Table 6. Band gap of some solids
Material	$E_g$ (eV)
Cs2NaY0.997Ce0.003Br6	6.16
Cs2Sn0.5Ti0.5Br6	1.82